For GdCo9Si4, the band gap is zero.

PuCoGa5 is a metal, with no band gap.

With a band gap of 2.25 eV, CoTiO3 is a semiconductor.

For CoNb3S6, the band gap is zero.